The energy gap is 2.49 eV for CdAg2(PS3)2 and 0.22 eV for Cd0.2945Hg0.7055Te.